{"formula": "SrY2O4 (Pnma, polycrystal, 99% dense)", "source": "measured", "shear modulus [GPa]": 64}